Reported measurements

According to lab measurements, NbC (Fm-3m, by magnetic susceptibility, on a single crystal) has a superconducting temperature of 12 K.